The accepted value for the bandgap of LaPdBi is 0.05 eV. Bi4O5I2 is a semiconductor. Its bandgap is 2.18 eV.